Some typical values of the band gap are 1.86 eV for Ba2ThCu2S5 and 0 eV for Cu3Pd.